Reported measurements

| formula | vacancy formation energy [eV], experimental |
|---|---|
| Au (Fm-3m, by differential dilatometry) | 0.92 |